Energy gap
- CeTmS3: 1.3 eV
- TmIn3: 0 eV